Laboratory data

GdMnO3 (Pnma, powder, orthorhombic perovskite, 300 K): B2g mode at 610 cm-1, 0-20 GPa by measurement -> value 3.1 cm-1/GPa
TlInTe2 (I4/mcm, powder, tetragonal TlSe-type (B37)): A_g mode, linear fit from ambient pressure by measurement -> value 1.51 cm-1/GPa
Sb2S3 (Pnma, powder, 295 K): Linear coefficient, at zero pressure, of the 239 cm-1 Raman mode's frequency (tentatively B1g) under hydrostatic pressure (not uniaxial stress); positive means stiffening on compression by measurement -> value 3.49 cm-1/GPa
NaFe2As2 (I4/mmm, ThCr2Si2-type tetragonal, 300 K): A1g, T phase by measurement -> value 8.6 cm-1/GPa
YVO4 (I41/amd): Pressure coefficient dω/dP of the B1g asymmetric V-O stretching Raman mode at 816.0 cm-1 in zircon-type YVO4 under hydrostatic pressure (positive: stiffens on compression) by measurement -> value 5.93 cm-1/GPa
HfS3 (P21/m, monoclinic P2_1/m, 300 K): Ag S-S mode at 524 cm-1 by measurement -> value -0.21 cm-1/GPa
Al2ZnS4 (Fd-3m): Shift of the strongest Raman mode of spinel ZnAl2S4 (353 cm-1 at ambient pressure) per GPa of hydrostatic pressure, from a linear fit; positive means the frequency rises under compression by measurement -> value 5.45 cm-1/GPa
CuBr (F-43m, 10 K): Linear pressure coefficient of the highest-frequency component of the anomalous LO Raman band of zinc-blende CuBr at 10 K, as observed with no correction for Fermi resonance, from a quadratic fit over 0-4 GPa (positive: the frequency rises under compression; ±0.2) by measurement -> value 4.4 cm-1/GPa
ZrSiO4 (I41/a, polycrystal): Hydrostatic pressure slope of the reidite Bg Raman mode at 465.8 cm-1 (ambient), linear fit above 10 GPa at room temperature; positive means stiffening under compression by measurement -> value 1.91 cm-1/GPa
MgTiO3 (R-3, powder, 295 K): Pressure slope of the Raman mode at 397 cm-1 (O-Ti-O bend, assigned Eg by the authors), linear fit from 0 to 31 GPa; positive means the frequency rises on compression by measurement -> value 2.957 cm-1/GPa
InP (F-43m, doped, zinc blende, 300 K): LO, linear term of quadratic fit by measurement -> value 5.001 cm-1/GPa
As2S3 (P21/c, monoclinic alpha (orpiment), 300 K): Ag(10) mode at 291 cm-1 by measurement -> value -2.6 cm-1/GPa